Ca₃V₂O₈ has a 3.55 eV band gap. For GaInO₃, E_g = 3.3 eV. Ba₂CaWO₆ is a wide-gap material with a band gap of 3.6 eV. Bi₂Fe₄O₉ exhibits a band gap of 2.1 eV.